The gap is 0 eV for Ir3Y, 0.25 eV for SrIr4In2Ge4, 0 eV for Ti4Ir2O, 0 eV for IrSi3, 0 eV for IrLaSi2 and 0 eV for IrW3.